The valence and conduction bands of LN are separated by around 4.0 eV. Cs2WO1.3Cl4.7 is characterized by a band gap of about 1.35 eV. Take the band gap of SrSn(PO4)2 to be 3.76 eV. For potassium bismuthate, the band gap is about 2.04 eV.